Reported measurements

In the laboratory, RbPbBr3 (Pnma) shows a unit cell of a = 9.354 Å, b = 4.591 Å, c = 16.372 Å. According to lab measurements, NpOs2 (Fd-3m) has a unit cell of a = 7.528 Å, 17.78 Å³ per atom. According to lab measurements, HfFe0.25Al1.75 (P63/mmc) has a unit cell of a = 5.219 Å, c = 8.544 Å. In the laboratory, Hg3S2F2 (I213) shows a unit cell of a = 8.14 Å.